{"formula": "HfTaC1.88 (Fm-3m)", "source": "measured", "unit cell": "a = 4.54 Å"}
{"formula": "Rb2PO3F (Pnma, 130 K)", "source": "measured", "unit cell": "a = 7.84 Å, b = 6.1 Å, c = 10.48 Å, 17.9 Å³ per atom"}
{"formula": "Ho2TiAl3 (R-3m, powder, 295 K)", "source": "measured", "unit cell": "c = 13.47 Å"}
{"formula": "H8C4NClO2F2 (P21/c, 223 K)", "source": "measured", "unit cell": "9.5 Å³ per atom"}